composition & method & unit cell \\
\hline
H0.05CdP2 (I4122) & experiment & a = 7.683 Å, c = 4.46 Å \\
LaZnPO (P4/nmm, powder, tetragonal, isostructural with LaFePO, 300 K) & experiment & a = 4.042 Å, c = 8.906 Å \\
BaF2 (Fm-3m, doped, cubic fluorite) & experiment & a = 6.207 Å \\
CdH7C4SN3O6 (P-1, 298 K) & experiment & 10.89 Å³ per atom \\
Ba3Zn2As4 (C2/m, 296 K) & experiment & 28.08 Å³ per atom \\
DyFe1.2Mn0.8 (Fd-3m, 295 K) & experiment & a = 7.391 Å \\
K2CaH2S2O9 (P21/m) & experiment & 13.08 Å³ per atom \\
ErSb2O4Cl (P4212) & experiment & c = 8.792 Å \\
Ca3PbO (Pm-3m) & experiment & a = 4.847 Å, 22.77 Å³ per atom \\
K2PdCl6 (Fm-3m) & experiment & a = 9.637 Å, 24.86 Å³ per atom \\
CoHO2 (R-3m, 3-layer polytype) & experiment & a = 2.851 Å, c = 13.15 Å \\
Fe2N0.658C0.262 (P-31m, 295 K) & experiment & a = 4.783 Å, c = 4.403 Å \\
Mg2SiO4 (Pnma, 295 K) & experiment & a = 10.208 Å, b = 5.985 Å, c = 4.753 Å, 10.37 Å³ per atom \\
AgH9C6IN2 (P21/c, 296 K) & experiment & 11.39 Å³ per atom \\
ZrAl2 (P63/mmc, powder, 295 K) & experiment & a = 5.284 Å, c = 8.75 Å \\
Mo0.1Ta0.9S2 (R3m, 3-layer polytype) & experiment & a = 3.296 Å, c = 18.06 Å \\